Table 4. Band-gap energy of some solids
Material	E_g (eV)
IrAsSb	0.4
KSbP2S6	2.9
Pb3Sb8S15	1.6
RuSb2	0.3